Band gap
- Y₃Ru₄Ge₁₃: 0 eV
- Pb0.91Ge0.09Se: 0.28 eV
- Tl₂HgGeSe₄: 1.28 eV
- Tl₄GeS₄: 2.1 eV
- Li₄MgGe₂S₇: 4.12 eV
- Na₈Mn₂(Ge₂Se₆)₂: 1.95 eV